{"formula": "AlFe3 (Fm-3m, polycrystal): Temperature at which D03 chemical order is lost (to B2, on heating the as-cast alloy at 2 K/min, approximate) in Fe73.5Al13.9Ga12.6, i.e. slightly Fe-poor Fe3Al with about 48% of the Al replaced by Ga; the temperature itself, not a shift from Fe3Al", "source": "experimental", "value [degC]": 640}
{"formula": "InCuSe2 (I-42d, polycrystal): Cation ordering temperature (chalcopyrite to disordered zinc blende) of (CuIn)1-zMn2zSe2 at the single-phase limit z = 0.32, with Mn replacing Cu and In equally; lowered from 810 °C in undoped CuInSe2", "source": "experimental", "value [degC]": 510}